The bandgap in Y4GaSbS9 amounts to around 2.06 eV. Take the bandgap of KSbS2 to be 1.67 eV.